Some typical values of the bandgap are 1.35 eV for Li₂NiSn₃S₈, 0 eV for GdMo₆S₈, 2.05 eV for Cs(SbS₂)₂ and 3.0 eV for LaMg₆Ga₆S₁₆.